Measurements on Ag7PS6 (P213, an intrinsic hardness, corrected for the effect of load, by microindentation, on a single crystal) yield a hardness of 0.903 GPa.